Mercury gallium sulfide (HgGa₂S₄) is known to have an energy gap of around 2.84 eV.

E_g(CdHgC₄(SN)₄) = 3.27 eV.

AgHgPS₄ is characterized by an energy gap of 2.63 eV.

The energy gap of quicksilver is 0 eV, as it is metallic.